LaAgSb2 has a band gap of 0 eV. It is a metal. B2Ir3La is a metal, with no band gap. La3Ir3O11 has a 0.06 eV band gap. For lanthanum dihydride, the band gap is zero. For CaLa2Ti3O10, the band gap is about 3.4 eV. For LaPd2As2, the band gap is zero. La3LuSe6's band gap is around 1.26 eV. LaZn11 is metallic, so its band gap is 0 eV. The band gap of LaNi2Cu3 is 0 eV, as it is metallic. The band gap of LaCo2P2 is 0 eV, as it is metallic.